Experiments find that SrC2H12N8O5 (Pnnm) has a unit cell of a = 11.314 Å, b = 13.876 Å, c = 7.121 Å.
Experiment gives H4PbC4O4 (P21/c, 303 K) a unit cell of 10.44 Å³ per atom.